| Material | Eg (eV) |
|---|---|
| FeTi | 0 |
| tetratitanium heptaoxide (Ti4O7) | 0.25 |
| Ti0.95Zr0.05O2 | 2.81 |
| Ti0.875V0.125O2 | 2.59 |